Values from experiment

| compound | formation enthalpy [kJ/mol], measured |
|---|---|
| Na3Sb (P63/mmc) | -212.5 |
| CuSe2 (Pnnm, powder, 298.15 K) | -43.1 |
| ZrB2 (P6/mmm, 298 K) | -279 |
| Ca5Si3 (I4/mcm, powder, 298 K) | -442.4 |